Energy gap
- KCdCO3F: 5.11 eV
- Pb2TiOF(SeO3)2Cl: 3.34 eV
- NbO2F: 3.2 eV
- YOF: 7.2 eV